The bandgap is 1.43 eV for Cu2GeS1.8Se1.2, 0 eV for YbPdCu4, 2.14 eV for NbCu3Se4, 2.2 eV for CuPS3, 0 eV for Cu0.8Ni0.2, 2.49 eV for Cu2BaGeS4, 0.88 eV for Cu3YSe3, 1.3 eV for CuNbN2, 0 eV for CuZr2 and 2.4 eV for KCuLa2S6.